Na0.2K0.8AsSe2 is characterized by a band gap of about 2.07 eV.

Another example is BaPd(SeO3)2, with a band gap of 2.15 eV.

CuSe2 has no band gap: it is a metal.

Consider Hg0.316Cd0.684Se, which has a band gap of about 1.03 eV.